{"formula": "HgTe (F-43m)", "source": "lab-measured", "gap (negative if inverted) [eV]": -0.3}